BiMn2O5
Band-gap energy: 1.2 eV

LuMnO3
Band-gap energy: 1.1 eV

LiMn2O4
Band-gap energy: 1.2 eV

Mn2V2O7
Band-gap energy: 1.75 eV

Mn(BiTe2)2
Band-gap energy: 0.17 eV

Mn3Ge
Band-gap energy: 0 eV

MnCuSb
Band-gap energy: 0 eV

LaMnPO
Band-gap energy: 1.0 eV

MnAs3H4S6N
Band-gap energy: 2.08 eV

UMn2Ge2
Band-gap energy: 0 eV